Some typical values of the gap are 3.1 eV for CsHgNCl2O3, 3.1 eV for rubidium metavanadate, 3.5 eV for Mn4Ta2O9 and 3.0 eV for Cu0.11Li0.89GaO2.